With a band gap of 4.1 eV, TaO2F is a wide-gap material.

BaZnBO3F has a wider band gap (5.56 eV) than C20H6F12N2S2 (2.91 eV).

TiOF2 is characterized by a band gap of 2.97 eV.